The bandgap of Ba2SnS3F2 is 3.21 eV.

Consider K2Hg6S7, which has a bandgap of around 1.51 eV.

Pb5S2I6 possesses a bandgap of 1.8 eV.

SnS0.83Se1.17 (Eg = 1.53 eV) is a semiconductor.